CuTe2Cl
Forbidden gap: 1.2 eV

Cs5Cu3Cl6I2
Forbidden gap: 3.74 eV